When TiPt (Pm-3m) is measured, the unit cell is a = 3.192 Å, 16.26 Å³ per atom. Researchers measured BaFe2S3 (Cmcm) and found that its unit cell is a = 8.784 Å, b = 11.219 Å, c = 5.286 Å, 21.70 Å³ per atom. When SrLi2SiS4 (I-42m, 296 K) is measured, the unit cell is a = 6.469 Å. Researchers measured C3Cl2O (P21/c, 123 K) and found that its unit cell is 16.71 Å³ per atom.